composition	unit cell (experimental)
Cd3B2O6 (Pnnm, 290 K)	a = 4.786 Å, b = 5.968 Å, c = 9.012 Å, 11.70 Å³ per atom
Cs1.92LaNb2Cl0.97O7 (P4/mmm)	a = 3.922 Å, c = 15.311 Å
KNdTe2 (R-3m)	c = 24.439 Å
GdNi (Cmcm)	a = 3.778 Å, b = 10.365 Å, c = 4.221 Å, 20.66 Å³ per atom
Mg0.62Ni1.38SiO4 (Pnma, 295 K)	c = 4.735 Å
Sr2MnZn2As2O2 (I4/mmm)	a = 4.126 Å
MgH22SO15 (P-1, 110 K)	8.97 Å³ per atom
Al3FeSiBO9 (Pnma)	a = 11.129 Å, b = 5.769 Å, c = 10.363 Å, 11.09 Å³ per atom
TiCo2Sn (Fm-3m, powder, 295 K)	a = 6.072 Å
Re0.83Fe0.17 (P63/mmc, film)	a = 2.743 Å, c = 4.404 Å
Rb3TlCl6 (P21/c)	31.35 Å³ per atom
CeCoGe3 (I4mm, powder, tetragonal BaNiSn3 type, 300 K)	a = 4.32 Å, c = 9.835 Å